Reported measurements

Ca0.9Mg0.1CrSi4O10 (P4/ncc) by measurement -> unit cell a = 7.365 Å, c = 15.1 Å
TiCoO3 (R-3) by measurement -> unit cell a = 5.065 Å, c = 13.92 Å, 10.31 Å³ per atom
Pb0.05Sn0.95S0.81 (Pnma, film) by measurement -> unit cell a = 11.251 Å, b = 4.017 Å, c = 4.293 Å
CePdAs (P63/mmc) by measurement -> unit cell a = 4.376 Å, c = 7.812 Å
V6O13 (Pc, 95 K) by measurement -> unit cell 11.52 Å³ per atom
MnH8C3N2O6 (Pna21, 200 K) by measurement -> unit cell a = 8.95 Å, b = 7.821 Å, c = 11.719 Å, 10.25 Å³ per atom
V5Si3 (I4/mcm) by measurement -> unit cell a = 9.429 Å, c = 4.756 Å, 13.21 Å³ per atom
GdH12C4ClO7 (P21/c, 150 K) by measurement -> unit cell 10.64 Å³ per atom
YbAs4Rh6 (P-6m2) by measurement -> unit cell a = 7.206 Å, c = 3.754 Å, 15.35 Å³ per atom
Cs2KFeC6N6 (P21/c) by measurement -> unit cell 20.92 Å³ per atom
La3Cu3Bi4 (I-43d) by measurement -> unit cell a = 9.97 Å
Nd2NCl3 (Pbcn) by measurement -> unit cell a = 13.382 Å, b = 6.846 Å, c = 6.181 Å
Na2B2Se7 (C2/c) by measurement -> unit cell c = 11.863 Å
C28H18N6 (P-1, 273 K) by measurement -> unit cell a = 7.045 Å, c = 9.768 Å
LiFeO2 (Fm-3m) by measurement -> unit cell a = 4.158 Å
Ti2.916Al1.044Ni0.04 (P63/mmc) by measurement -> unit cell a = 5.797 Å, c = 4.657 Å
ZrCoBi (F-43m, polycrystal) by measurement -> unit cell a = 6.174 Å
Co1.6Mn1.4Ga (F-43m) by measurement -> unit cell a = 5.805 Å
KC4O6N5H2 (P21/c, 110 K) by measurement -> unit cell 11.54 Å³ per atom
Ti3Co3O (Fd-3m) by measurement -> unit cell a = 11.16 Å, 12.41 Å³ per atom
GdCu5.58Ga6.42 (I4/mmm, 298 K) by measurement -> unit cell a = 8.637 Å, c = 5.175 Å
MgPt3 (P4/mmm) by measurement -> unit cell a = 3.88 Å, c = 3.72 Å, 14.00 Å³ per atom
U2Tl2B11O25 (Cc, 296 K) by measurement -> unit cell 12.41 Å³ per atom
H9RuC6N5Cl4O (P-1, 100 K) by measurement -> unit cell 13.11 Å³ per atom